Laboratory data

- GaS (P63/mmc, 3-layer polytype, film): Lattice constant c of GaS in the rhombohedral R-3m phase (hexagonal axes, three layers per cell; the value itself, not a shift), against 15.504 A for the two-layer cell of the P63/mmc (2H) phase in the same work: value (experimental) 23.174 A
- U3Si (Pm-3m): Lattice constant a of tetragonal U3Si (I4/mcm, 16-atom cell, whose a corresponds to √2 times the cubic Pm-3m lattice constant): value (experimental) 6.033 A
- SiO2 (P42/mnm): Length of the two longer, axial Si-O bonds of stishovite at 15.0 GPa, shortened from 1.8130 A at ambient pressure in the same study: value (experimental) 1.7721 A
- AlF3 (R-3c, powder, 295 K): Hexagonal lattice constant a of α-AlF3 compressed to 1.4 GPa, down from 4.9295 Å at ambient pressure: value (experimental) 4.877 A
- TiO2 (Pnma, (Pnma setting): Lattice constant b (Pnma setting, the short axis) of cotunnite-type TiO2 compressed to 42 GPa; the value at that pressure, not a change: value (experimental) 2.9612 A
- GaPO4 (P3121, powder): Lattice constant c of GaPO4 in the low-cristobalite C2221 form instead of the quartz-type P3121 form; the value for the C2221 phase itself, not a difference: value (experimental) 6.8774 A
- In (I4/mmm, powder, 78 K): Lattice constant a of the face-centred tetragonal cell (√2 times the a of the body-centred I4/mmm cell) of indium with 12.501 at.% Pb, at 78 K: value (experimental) 4.5677 A
- CoSi (P213): Nearest-neighbour Co-Ge bond length at room temperature with 10% of the Si in CoSi replaced by Ge; absolute length, +/-0.01 A, longer than the 2.33 A Co-Si bond of pure CoSi: value (experimental) 2.39 A
- FePSe3 (R-3): Lattice constant c (hexagonal axes) of R-3 FePSe3 under 1.4 GPa of hydrostatic pressure at room temperature (literature value at ambient pressure: 19.80 A): value (experimental) 18.89 A
- FeCo2Si (Fm-3m, powder): Distance from a Cr atom on the Fe site to its 8 nearest Co neighbours in Co2Fe0.5Cr0.5Si (50% of the Fe replaced by Cr); the Fe-Co distance in the same sample is 2.42 A: value (experimental) 2.45 A
- TiO2 (I41/amd): Lattice constant c of TiO2 in the brookite structure (Pbca); anatase has a = 3.785 A and c = 9.514 A: value (experimental) 5.145 A
- NiO (R-3m, film): Cubic rock-salt lattice constant of a NiO film with 9% Fe in place of Ni, unchanged from 4.172 A undoped: value (experimental) 4.172 A
- AgSbTe2 (P4/mmm, powder, 295 K): Lattice constant a (hexagonal axes) of AgSbTe2 refined in the cation-ordered R-3m structure at room temperature; Raman and NMR favour R-3m, while diffraction alone fits P4/mmm almost equally well: value (experimental) 4.295 A
- Ru (P63/mmc, film): In-plane lattice constant a shared by the Fe and Ru layers of a hexagonal (0001) Fe/Ru superlattice, approximate; the layer thicknesses are not given in the abstract: value (experimental) 2.69 A
- BaO2 (I4/mmm, powder, 295 K): Lattice constant a of tetragonal BaO2 under a pressure of 6.8 GPa (3.8118 Å at ambient pressure in the same work): value (experimental) 3.7524 A
- InAs (F-43m, nanostructure): Cd-As nearest-neighbour bond length (±0.01 A) for Cd replacing In mainly at the surface of Cd-doped InAs nanocrystals, where Cd also binds oleate oxygen; the In-As bond in the undoped nanocrystals is 2.615 A, the same within error: value (experimental) 2.62 A
- Bi2Se3 (C2/m, powder): Lattice constant a of monoclinic C2/m beta-Bi2Se3 under a pressure of 13.5 GPa at room temperature (cell with beta = 88.31 degrees): value (experimental) 14.007 A
- Ce (Fm-3m): Lattice constant c of monoclinic C2/m alpha''-Ce (four-atom cell) at 8.3 GPa and room temperature: value (experimental) 5.612 A
- P3N5 (Imm2, powder): Lattice constant b of gamma-P3N5 (Imm2; the stiff axis, along the edge-sharing PN5 chains) compressed by 9.1 GPa of quasi-hydrostatic pressure (not biaxial strain) at room temperature, down from 2.61745 A at ambient pressure: value (experimental) 2.601 A
- Ga (Cmce, (010) face, 265 K): Spacing between the first and second atomic layers at the bare, unreconstructed, cut-dimer (010) surface of a thick alpha-Ga crystal, by LEED (+/-0.03 A); slightly expanded from the bulk spacing of 1.47 to 1.49 A: value (experimental) 1.53 A
- AlF3 (R-3c, powder, 295 K): Hexagonal lattice constant a of R-3c AlF3 compressed to 30.3 GPa, down from 4.9295 Å at ambient pressure: value (experimental) 4.276 A
- GaN (P63mc, film): Length of the Sc-N bond along c in wurtzite ScxGa1-xN at x = 0.035, longer than the 1.960 A of the same Ga-N bond in pure GaN: value (experimental) 2.073 A
- ZnS (F-43m, film): Se-Zn nearest-neighbour bond length (±0.01 Å) with all the S in ZnS replaced by Se, the pure ZnSe end of the alloy series: value (experimental) 2.45 A
- ZnPd (P4/mmm, film, (101) face): Buckling of the bare top layer of a 1:1 PdZn film about five layers thick on Pd(111): approximate height of the Zn atoms above the Pd atoms (positive means Zn outward). It vanishes or inverts when the alloy is reduced to about one layer: value (experimental) 0.25 A